The energy gap of U₃Bi₄Ni₃ is approximately 0.1 eV. UIr is a metal (E_g = 0 eV).